Values from experiment

- NiPt (P4/mmm, film, 50 nm): unit cell (experimental) c = 3.588 Å
- Pb2Sc0.96Nb1.04O6 (R3m): unit cell (experimental) a = 5.764 Å, c = 7.086 Å
- Na4ThW4O16 (I41/a, 100 K): unit cell (experimental) a = 11.437 Å, c = 11.833 Å, 15.48 Å³ per atom
- C50H58F2N4S2 (P-1, 293 K): unit cell (experimental) a = 7.156 Å, b = 7.847 Å, c = 21.207 Å
- Sn2SI2 (Pnma): unit cell (experimental) a = 17.475 Å, b = 4.412 Å, c = 25.39 Å, 32.63 Å³ per atom
- Li3SbO4 (P2/c, powder): unit cell (experimental) a = 5.158 Å, b = 6.092 Å, c = 5.14 Å
- CaGe0.4Si0.6O3 (P-1): unit cell (experimental) a = 7.983 Å, b = 7.382 Å, c = 7.128 Å
- Cs2Mo5O16 (C2/c): unit cell (experimental) 15.62 Å³ per atom